MnCu2GeSe4 has a 1.48 eV bandgap.

For NbSe2, the bandgap is zero.

Another example is Cu2GeS1.8Se1.2, with a bandgap of around 1.43 eV.

SnSe0.87S0.1I0.03 is known to have a bandgap of 0.93 eV.

BaV2SeO8 is a semiconductor whose bandgap is 2.13 eV.

The bandgap of Y4O4Se2.83 is 1.28 eV.